Values from experiment

Task: give the experimental result for USb2 (P4/nmm, powder, tetragonal anti-Cu2Sb type, 300 K).
Answer: bulk modulus 68.7 GPa

Q: What bulk modulus has been measured for GaSb (F-43m, 300 K)?
A: 56.2 GPa.